EuC4O4 has a bandgap of 2.64 eV. EuRhIn is a metallic conductor, and has no bandgap. The bandgap of K2EuSiSe5 is around 2.0 eV. LiEuPSe4 has a bandgap of 2.0 eV.